Some typical values of the bandgap are 0.4 eV for LiMgBi, 0.54 eV for magnesium germanide (Mg2Ge), 2.38 eV for MgEr2S4, 0 eV for magnesium metal, 1.8 eV for MgSrSnSe4 and 0 eV for Mg10Ir19B16.